Band gap
- magnesium molybdate (MgMoO4): 4.97 eV
- MoC0.5: 0 eV